Reported measurements

## La2B4Rh5 (Fmmm)
Measured results
unit cell: a = 5.515 Å, b = 9.964 Å, c = 11.343 Å, 14.17 Å³ per atom

## CdAl2Se4 (I-4)
Measured results
unit cell: a = 5.73 Å

## VCu13Sn3S16 (P-43n, 293 K)
Measured results
unit cell: a = 10.77 Å, 18.93 Å³ per atom

## LiH11C6SeO6 (P21/c, 296 K)
Measured results
unit cell: 10.62 Å³ per atom

## Eu0.926Ba0.074O (Fm-3m, rock salt)
Measured results
unit cell: a = 5.173 Å

## TmH7C6O8 (P21/c, 296 K)
Measured results
unit cell: 10.65 Å³ per atom

## BaNpO3 (Pm-3m)
Measured results
unit cell: a = 4.384 Å

## GdAgAs2 (Pnma, powder)
Measured results
unit cell: a = 20.919 Å

## Ga2FeS4 (P-3m1)
Measured results
unit cell: a = 3.654 Å, c = 12.056 Å, 19.91 Å³ per atom

## Cs2P3 (Fmmm)
Measured results
unit cell: a = 9.438 Å, b = 9.972 Å, c = 14.999 Å, 35.29 Å³ per atom

## LaAgTeO (P4/nmm)
Measured results
unit cell: a = 4.233 Å, c = 9.841 Å

## Cs2NaAsO4 (P21/m)
Measured results
unit cell: 19.27 Å³ per atom

## Co0.1Zn0.9Al2O4 (Fd-3m)
Measured results
unit cell: a = 8.074 Å

## Rb2ScSi4O10F (I4/m, 298 K)
Measured results
unit cell: a = 11.262 Å, c = 8.305 Å, 14.63 Å³ per atom

## LiFePO4 (Pnma)
Measured results
unit cell: a = 10.333 Å, b = 6.004 Å, c = 4.698 Å, 10.41 Å³ per atom

## Tm2S3 (R-3c)
Measured results
unit cell: a = 6.768 Å, c = 18.236 Å, 24.11 Å³ per atom

## N2 (Pa-3)
Measured results
unit cell: a = 5.64 Å

## FeTe (P63/mmc)
Measured results
unit cell: a = 3.8 Å, c = 5.651 Å, 17.67 Å³ per atom

## SrB2F8 (Pbca, 296 K)
Measured results
unit cell: a = 9.259 Å, b = 13.89 Å, c = 9.602 Å, 14.03 Å³ per atom

## CdS (F-43m)
Measured results
unit cell: a = 5.818 Å

## Rh2Se9Cl6 (I41/a, 297 K)
Measured results
unit cell: a = 12.204 Å, c = 23.712 Å, 25.97 Å³ per atom

## H5C5S2N5 (P21/c, 293 K)
Measured results
unit cell: 12.59 Å³ per atom

## LaCd (P4/mmm)
Measured results
unit cell: a = 3.854 Å, c = 3.967 Å, 29.46 Å³ per atom

## Sr2VO4 (I4/mmm)
Measured results
unit cell: a = 3.834 Å, c = 12.587 Å, 13.22 Å³ per atom